Another example is Pb0.94Sn0.06Se0.94Te0.06, with a bandgap of 0.16 eV.

Sn2SbSe2I3 has a 1.22 eV bandgap.